What is the bandgap of SrP2? It is 1.3 eV. For Cd2P2Se6, the bandgap is 2.28 eV.